Values from experiment

## TiO2 (C2/m, nanostructure): Monoclinic angle beta of TiO2(B) with 6% of Ti replaced by Zr, down from 106.353 degrees in the undoped sample
Measured results
value: 106.23 degrees

## V2CoO4 (Fd-3m, powder, 5 K): Canting angle of the V moments away from the axis of the Co moments at 5 K in stoichiometric ferrimagnetic CoV2O4, the reference without Co-on-V antisites; uncertainty 2 degrees
Measured results
value: 20 degrees

## LaNiO3 (R-3c, powder, 300 K): Average (Ni,Co)-O-(Ni,Co) bond angle at room temperature with 30% of the Ni replaced by Co, down from 165.70 degrees in undoped LaNiO3
Measured results
value: 164.35 degrees

## GaAgS2 (I-42d, 298 K): Angle alpha = beta of the pseudotetragonal (chalcopyrite-like) cell of AgGaS2 in the monoclinic Cc phase at 5.6 GPa, down from 90 degrees in the I-42d phase; it measures the shear that comes with the I-42d to Cc transition at 4.2 GPa
Measured results
value: 88.7 degrees

## MoP2 (Cmc21): Monoclinic angle beta of MoP2 in the C2/m structure (OsGe2-type, Z = 4, cell with a = 8.7248 A and c = 7.4724 A) instead of the usual orthorhombic Cmc21; the value itself, not a difference
Measured results
value: 119.26 degrees